The band gap is 3.4 eV for K₂ZnSe₂, 0 eV for NbSe₃, 1.7 eV for AgGaSnSe₄, 0.71 eV for CuInSnSe₄, 1.98 eV for Ga0.2In1.8Se3 and 0.9 eV for Ag₃AuSe₂.